For PdPS, E_g = 1.4 eV.

Cu₆PS₅Cl (E_g = 2.22 eV) is a semiconductor.

With a band gap of 2.0 eV, Ce₂S₃ is a semiconductor.

Cu₃TbS₃ is known to have a band gap of approximately 1.62 eV.

The accepted value for the band gap of ZnPS₃ is approximately 3.4 eV.

NdS is a metal (E_g = 0 eV).

E_g(CrSBr) = 1.5 eV.

Cu₂MnSnS₄ is known to have a band gap of 1.59 eV.

The band gap of SnS is 1.08 eV.

Consider ZnEuGeS₄, which has a band gap of around 2.26 eV.